Table 2. Bandgap of some solids
Material	$E_g$ (eV)
BaCeCuS3	1.8
Cu1.10Ga1.09Ge0.91S4	2.49
Sm2CuO4	1.2
RbCu2VS4	1.45